Band gap
- UPt₅: 0 eV
- UCu₂Ge₂: 0 eV
- UPS: 0 eV
- Mg₃(VO₄)₂: 3.85 eV
- V₃N: 0 eV
- manganese(II) metavanadate: 1.31 eV